Band gap
- CeIr₂: 0 eV
- CeAlPd: 0 eV
- Cu₂CeSe₃: 0.22 eV
- CeIrGe₃: 0 eV